| compound | formation enthalpy [kJ/mol], lab-measured |
|---|---|
| Li2SiO3 (Cmc21, 298 K) | -1650 |
| LaF3 (P-3c1, 298.15 K) | -1700 |
| ThSi2 (I41/amd, 298 K) | -167 |
| Ni3P (I-4, give or take 0.021, interpolated from the trend with composition, by direct drop calorimetry) | -192 |
| HfPd3 (P63/mmc) | -354 |
| CoPt (P4/mmm) | -25 |
| Li3N (P6/mmm, by oxide melt drop solution calorimetry) | -170 |
| YMg (Pm-3m, by calorimetry) | -25 |
| CaCl2 (Pnnm, 298 K) | -796 |
| InN (P63mc, 298 K) | -17 |
| Sb2S3 (Pnma, powder, 298 K) | -130 |
| ScRh (Pm-3m) | -189 |